AgAs2La is a metallic conductor, and has no gap. For Rb2AgPS4, the gap is 2.6 eV.